Pd₂ZrAl has no forbidden gap: it is a metal.

The forbidden gap of YbAlB₄ is 0 eV, as it is metallic.

AuAl₂ has no forbidden gap: it is a metal.

Os₄Al₁₃ is a metal ($E_g$ = 0 eV).

For Gd₃Ga₃Al₂O₁₂, $E_g$ = 5.96 eV.

BaFe₂Al₉ has no forbidden gap: it is a metal.